| Material | $E_g$ (eV) |
|---|---|
| Na2Ca2(CO3)3 | 6.05 |
| Cs2NaY0.997Ce0.003Br6 | 6.16 |
| Na2ZnSnS4 | 3.1 |
| Na2SnO3 | 4.2 |
| Na2Nb4O11 | 3.6 |
| Na8Si46 | 0 |